The band gap of copper iron tin sulphide (Cu₂FeSnS₄) (1.5 eV) is narrower than that of SnS1.88Se0.12 (2.01 eV). For iron monostannide (FeSn), the band gap is zero. Ag₂SnTe₃ is characterized by a band gap of 0.08 eV. Another example is Cu₃NaSn₂O₆, with a band gap of 2.2 eV. CsSnCl2.7Br0.3 has a band gap of 2.71 eV. For K₃AgSn₃Se₈, E_g = 1.8 eV. The band gap in Rb2SnBr5.5I0.5 amounts to 2.29 eV. The band gap of Mg₂SnS₄ (2.05 eV) is narrower than that of TlSn₂I₅ (2.14 eV).